For LaSF, Eg = 2.8 eV.

The band gap in LaBr3 amounts to 5.3 eV.